The accepted value for the band gap of tetracesium lead hexabromide is around 3.9 eV.

Cesium bromide (CsBr) has a 7.3 eV band gap.